NbN0.8 is a metallic conductor, and has no band gap.

LiMgN is a wide-gap material whose band gap is around 3.3 eV.

LuN is characterized by a band gap of around 1.6 eV.

C2H8CdI2N4S2 and Si3N4 have band gaps of 3.83 and 5.05 eV, respectively.

$E_g$(NaH4C3N3O4) = 5.06 eV.